For OsP4, Eg = 0.4 eV.

The accepted value for the band gap of Rb3Ti3P5O20 is 3.54 eV.

ZnPS3 is known to have a band gap of about 3.4 eV.

Take the band gap of V2PO5 to be about 0.48 eV.

KSrPS4 exhibits a band gap of 3.92 eV.

Th3P4 is characterized by a band gap of approximately 0.43 eV.